{"formula": "CeAu4.6Cd1.4 (I4/mmm)", "source": "experimental", "unit cell": "a = 7.146 Å, c = 5.455 Å"}
{"formula": "PuWC2 (Pnma)", "source": "experimental", "unit cell": "a = 5.621 Å, b = 3.245 Å, c = 10.877 Å"}